LaNi3.5Mn1.5 (P6/mmm, 20 K) by measurement -> unit cell a = 5.115 Å, c = 4.097 Å
ZnH4Br2O2 (Immm) by measurement -> unit cell a = 7.961 Å, b = 10.367 Å, c = 10.435 Å, 15.95 Å³ per atom
Nd3Si2S8Br (C2/c) by measurement -> unit cell 22.97 Å³ per atom
KSrCO3F (P-6m2) by measurement -> unit cell a = 5.26 Å, c = 4.696 Å
Sr3CuPtO6 (C2/c, powder, 293 K) by measurement -> unit cell a = 9.324 Å, b = 9.729 Å, c = 6.697 Å
LaPd2P2 (I4/mmm, powder) by measurement -> unit cell c = 9.89 Å
FeHO2 (Cmcm, 295 K) by measurement -> unit cell a = 3.08 Å, b = 12.5 Å, c = 3.87 Å
CaMgSi (Pnma) by measurement -> unit cell a = 7.482 Å, b = 4.432 Å, c = 8.313 Å
Ti2AlC (P63/mmc, powder) by measurement -> unit cell a = 3.04 Å, c = 13.6 Å
Fe1.4Co0.6B (I4/mcm, tetragonal CuAl2-type) by measurement -> unit cell a = 5.084 Å, c = 4.228 Å
ZrFeCl6 (P-31c) by measurement -> unit cell a = 6.284 Å, c = 11.788 Å, 25.20 Å³ per atom
CsSbF6 (R-3) by measurement -> unit cell a = 7.904 Å, c = 8.261 Å, 18.62 Å³ per atom
BiTaO4 (P-1, powder) by measurement -> unit cell b = 7.663 Å
MgFe2O4 (Fd-3m, 298 K) by measurement -> unit cell a = 8.381 Å
GdRhIn5 (P4/mmm, tetragonal, 300 K) by measurement -> unit cell a = 4.607 Å, c = 7.448 Å
NbNiAs2 (Pnma) by measurement -> unit cell a = 5.624 Å, b = 3.51 Å, c = 12.496 Å, 15.42 Å³ per atom